Forbidden gap
- TiSnO3: 1.82 eV
- neodymium chromite: 3.1 eV
- indium germanate (In2Ge2O7): 4.43 eV
- europium(II) oxide (EuO): 1.12 eV
- beryllium oxide (BeO): 10.6 eV
- ytterbium sesquioxide (Yb2O3): 4.9 eV